{"formula": "H6SN2O4 (P212121)", "source": "measured", "unit cell": "a = 5.53 Å, b = 8.25 Å, c = 9.16 Å, 8.0 Å³ per atom"}
{"formula": "CeRhGe3 (I4mm, 300 K)", "source": "measured", "unit cell": "c = 10.03 Å"}
{"formula": "Fe3Co3Ni4 (Fm-3m)", "source": "measured", "unit cell": "a = 3.58 Å"}
{"formula": "Tm2Al3Si2 (C2/m)", "source": "measured", "unit cell": "18.3 Å³ per atom"}
{"formula": "CaIrO3 (Cmcm, powder, 295 K)", "source": "measured", "unit cell": "a = 3.15 Å, b = 9.86 Å, c = 7.3 Å"}
{"formula": "Sn0.39In0.61Bi2Te4 (R-3m, GeAs2Te4 structure type, septuple layers, 300 K)", "source": "measured", "unit cell": "a = 4.39 Å, c = 41.2 Å"}
{"formula": "LiMnVF6 (P321, 293 K)", "source": "measured", "unit cell": "a = 8.71 Å, c = 4.65 Å, 11.3 Å³ per atom"}
{"formula": "La0.75Sr0.25Fe0.75Ni0.25O3 (R-3c, rhombohedral perovskite, hexagonal setting, 300 K)", "source": "measured", "unit cell": "a = 5.52 Å, c = 13.37 Å"}
{"formula": "Dy5Pd2In4 (Pbam, polycrystal, 295 K)", "source": "measured", "unit cell": "a = 7.98 Å, b = 18.1 Å"}
{"formula": "CsErS2 (P63/mmc)", "source": "measured", "unit cell": "a = 4.04 Å"}
{"formula": "Bi2V0.95Sn0.05O5.475 (C2, monoclinic alpha phase, 298 K)", "source": "measured", "unit cell": "b = 15.35 Å, c = 16.61 Å"}
{"formula": "W0.91Mo0.09C (P-6m2)", "source": "measured", "unit cell": "c = 2.83 Å"}
{"formula": "BaCrF6 (R-3m)", "source": "measured", "unit cell": "a = 7.33 Å, c = 7.14 Å"}
{"formula": "Cs2Sb (Pnma)", "source": "measured", "unit cell": "a = 15.98 Å, b = 6.32 Å, c = 10.99 Å, 46.3 Å³ per atom"}
{"formula": "Sc0.09Ti2.91O5 (C2/m, doped, lambda, monoclinic, 300 K)", "source": "measured", "unit cell": "b = 3.79 Å"}
{"formula": "YSeF (P21/m)", "source": "measured", "unit cell": "b = 4.11 Å"}